Energy gap
- ErMo6Se8: 0 eV
- EuErCuS3: 1.93 eV
- EuAgSeF: 2.11 eV
- Cu2EuGeS4: 2.32 eV